Band gap
- Pb₂V₂Se₂O₁₁: 2.39 eV
- lithium selenoindate (LiInSe₂): 2.86 eV
- Ag₂In₂GeSe₆: 1.55 eV
- CuGa0.95In0.05Se2: 1.65 eV
- LaMo₆Se₈: 0 eV
- RbAgSe₄: 1.58 eV